Table 6. Band-gap energy of some solids
Material	Eg (eV)
Sr2V2Se3O13	2.96
SrSn0.8Al0.2O3	4.0
SrGa2Te4	0.93
Ba1.25Sr0.75ZnWO6	3.34